Another example is LiBr, with a band gap of around 7.6 eV. How wide is the band gap in RbSn2Br5? It's 3.08 eV. For HgBr2, $E_g$ = 3.6 eV. With a band gap of 2.22 eV, SbSBr is a semiconductor. Ba1.812H2.618Br is a wide-gap material with a band gap of 3.1 eV. NaBrO3 exhibits a band gap of 4.85 eV.